Forbidden gap
- copper iron disulfide: 0.53 eV
- KCuCe2S6: 1.8 eV
- EuCuBi: 0 eV
- Nb8Cu2O21: 1.65 eV
- Cu2.09Zn1.06Ge0.95Se4: 1.31 eV
- gadolinium copper oxide (Gd2CuO4): 1.41 eV
- copper aluminium ditelluride: 2.06 eV
- copper tungsten sulfide (Cu2WS4): 2.1 eV
- Cu3Sn: 0 eV
- copper cadmium germanium sulfide (Cu2CdGeS4): 2.05 eV